Values from experiment

Q: What unit cell has been measured for Rh3W (P63/mmc)?
A: a = 5.453 Å, c = 4.35 Å.

Q: What unit cell has been measured for ZnSe (F-43m, film)?
A: a = 5.658 Å.

Task: give the experimental result for UB2C (Pmma, powder).
Answer: unit cell a = 6.034 Å, b = 3.518 Å, c = 4.107 Å

Task: give the experimental result for Si3MoPt2 (Pmc21, 293 K).
Answer: unit cell a = 3.484 Å, b = 9.151 Å, c = 5.482 Å, 14.57 Å³ per atom

Q: What unit cell has been measured for CeNi2 (Fd-3m)?
A: a = 7.225 Å, 15.71 Å³ per atom.

Task: give the experimental result for RbTe (Pbam, powder).
Answer: unit cell a = 5.854 Å

Task: give the experimental result for LaI3O9 (Cc).
Answer: unit cell 15.54 Å³ per atom

Task: give the experimental result for H2C2N (P21/c, 305 K).
Answer: unit cell 10.53 Å³ per atom

Task: give the experimental result for ErBi2BrO4 (P4/mmm).
Answer: unit cell a = 3.86 Å, c = 9.142 Å, 17.02 Å³ per atom

Task: give the experimental result for Rb3BaB7TeO15 (P21/c, 296 K).
Answer: unit cell 13.82 Å³ per atom

Q: What unit cell has been measured for SrTaNO2 (I4/mcm, powder)?
A: a = 5.7 Å, c = 8.078 Å.

Task: give the experimental result for K4CaSi6O15 (Pc, ambient-temperature monoclinic polymorph).
Answer: unit cell a = 6.93 Å, b = 27.35 Å, c = 12.219 Å

Task: give the experimental result for C6H9P2O6N2Br (P-1, 100 K).
Answer: unit cell 10.99 Å³ per atom

Task: give the experimental result for Hg19As10Br18 (P-1).
Answer: unit cell 27.90 Å³ per atom

Task: give the experimental result for Cu0.095Zn0.905Cr2Se4 (Fd-3m, 295 K).
Answer: unit cell a = 10.484 Å

Task: give the experimental result for U2AsN2 (P-3m1).
Answer: unit cell a = 3.833 Å, c = 6.737 Å

Q: What unit cell has been measured for Li3HSe (Pm-3m, powder, cubic antiperovskite, 300 K)?
A: a = 3.974 Å.

Q: What unit cell has been measured for C4H6O3N2 (P212121, 293 K)?
A: a = 6.652 Å, b = 7.948 Å, c = 10.848 Å, 9.56 Å³ per atom.

Task: give the experimental result for YMnO3 (Pnma, film, 28 nm, (010) face).
Answer: unit cell b = 7.398 Å, c = 5.26 Å

Task: give the experimental result for Ba3Ta2MnO9 (P-3m1, powder, 300 K).
Answer: unit cell a = 5.823 Å, c = 7.125 Å

Task: give the experimental result for InGaZnO4 (R-3m).
Answer: unit cell a = 3.29 Å, c = 26.07 Å

Task: give the experimental result for C12H10Cl2HgN2O4 (P-1, 298 K).
Answer: unit cell a = 3.83 Å, b = 6.563 Å, c = 14.583 Å

Q: What unit cell has been measured for CaCO3 (Pnma)?
A: a = 5.74 Å, b = 4.961 Å, c = 7.967 Å, 11.35 Å³ per atom.

Q: What unit cell has been measured for Sb2Ru (Pnnm)?
A: a = 5.951 Å, b = 6.674 Å, c = 3.179 Å, 21.05 Å³ per atom.